{"formula": "ZrCo2Sn (Fm-3m)", "source": "experimental", "melting point [K]": 1743}
{"formula": "CH3F (P21/c)", "source": "experimental", "melting point [K]": 131}
{"formula": "YbGa (P4/mmm)", "source": "experimental", "melting point [K]": 1168}
{"formula": "LaCl3 (P63/m)", "source": "experimental", "melting point [K]": 1127}
{"formula": "K2S (Fm-3m)", "source": "experimental", "melting point [K]": 1221}
{"formula": "C4F12P2 (P-1)", "source": "experimental", "melting point [K]": 191}
{"formula": "TlSbP2Se6 (P21)", "source": "experimental", "melting point [K]": 720}
{"formula": "La(BO2)3 (C2/c, powder)", "source": "experimental", "melting point [K]": 1416}
{"formula": "DyBr3 (R-3)", "source": "experimental", "melting point [K]": 1154}
{"formula": "Zr (Im-3m)", "source": "experimental", "melting point [K]": 2125}
{"formula": "ZrNiSn (F-43m)", "source": "experimental", "melting point [K]": 1708}
{"formula": "GeO2 (P3121)", "source": "experimental", "melting point [K]": 1389}